What is the band gap of BaTeO3 (P21/m)? It is 3.7 eV.

The band gap in KAgTeS3 amounts to 2.4 eV.

UAsTe is a metal, with no band gap.

Te's band gap is 0.33 eV.